IrCr3 has no band gap: it is a metal.

Be5Ir has a band gap of 0 eV. It is a metal.

The band gap of Ir3Th is 0 eV, as it is metallic.

Ca3Ir4Ge13 has a band gap of 0 eV. It is a metal.

Ir3Si5 is a semiconductor whose band gap is about 1.2 eV.

Ti3Ir has a band gap of 0 eV. It is a metal.

With a band gap of around 1.48 eV, Ir6In32S21 is a semiconductor.

CaIrSi3 has a band gap of 0 eV. It is a metal.

Ir3La is metallic, so its band gap is 0 eV.

U3Ir has no band gap: it is a metal.